| Compound | Band-gap energy (eV) |
|---|---|
| C16H22Cl6F2N2Sn | 4.24 |
| Nb2AlC | 0 |